Ge0.969Ga0.026Mo0.005O2 (E_g = 4.6 eV) is a wide-gap material.

SrMnGe₂O₆ is a wide-gap material. Its band gap is around 3.39 eV.

With a band gap of 2.5 eV, GeSe₂ is a semiconductor.

TaGe0.5Si1.5 is a metal (E_g = 0 eV).